Table 2. Gap of some solids
Material	Eg (eV)
YbMnO3	1.35
Yb2S3	2.38
YbTe	1.8
Yb	0
YbFe4P12	0
YbV2BiO8	2.6
YbNi4As2	0
YbNi2	0
Zn3GaInS6	3.26
Ba2ZnS3	3.18